MgCu2O3 is a semiconductor. Its bandgap is 1.0 eV.

The bandgap of CaMg2N2 is around 3.2 eV.

MgSiAs2 possesses a bandgap of 1.83 eV.

The conduction band of BaMgF4 lies around 9.5 eV above its valence band.

The conduction band of MgTe lies 3.5 eV above its valence band.

Ca0.999Eu0.001MgSi2O6's bandgap is 7.9 eV.